The accepted value for the energy gap of CsSnCl2.7Br0.3 is around 2.71 eV.

The valence and conduction bands of MgBr2 are separated by 8.2 eV.